Reported measurements

compound	value (measured) [K/kbar]
YB6 (Pm-3m): Slope dTc/dp of the superconducting transition temperature with hydrostatic pressure, linear fit from 0 to 47 kbar (negative means Tc falls under compression; Tc is 7.5 K at ambient pressure)	-0.044
MnNiGe (Pnma, polycrystal): Slope with hydrostatic pressure of the martensitic transition temperature between orthorhombic (TiNiSi-type) and hexagonal (Ni2In-type) MnNiGe quenched from 1100 °C (371 K at ambient pressure); negative means that compression lowers it, destabilising the orthorhombic phase	-7.1
Cr2FeS4 (Fd-3m): Slope of the temperature Tm of the spin-glass-like magnetization anomaly inside the ferrimagnetic state of FeCr2S4 with hydrostatic pressure (not biaxial strain), dTm/dp, approximate; positive means Tm rises under compression	2.7
MnNiGe (Pnma, polycrystal): Slope with hydrostatic pressure of the martensitic transition temperature between orthorhombic (TiNiSi-type) and hexagonal (Ni2In-type) MnNiGe quenched from 1200 °C (329 K at ambient pressure); negative means that compression lowers it, destabilising the orthorhombic phase	-6.5
MnSi (P213): Slope of the conical-to-skyrmion-lattice transition temperature of MnSi with uniaxial compressive stress along [110] (same along [111]), magnetic field perpendicular to the stress; compression counted positive, so compression lowers this boundary and widens the skyrmion phase	-2
YB6 (Pm-3m): Pressure slope dTc/dp of the superconducting transition temperature, taken from the resistive transition, linear fit from 0 to 47 kbar (negative: Tc falls from 7.5 K under pressure)	-0.044
Cr3Te4 (C2/m): Change of the ferromagnetic Curie temperature (resistivity kink, 319 K at ambient pressure) per kbar of hydrostatic pressure up to 6 kbar; negative means compression lowers it. Hydrostatic compression, not biaxial strain	-5.9
GaSb (F-43m): change of the melting point per unit of pressure, dT/dP (negative: pressure lowers it), from a melting curve followed to some tens of kbar	-5